BiPt is a metallic conductor, and has no energy gap. Rh3Bi14 is a metallic conductor, and has no energy gap. BiPd2 has an energy gap of 0 eV. It is a metal. For Cs3Bi, the energy gap is about 0.5 eV.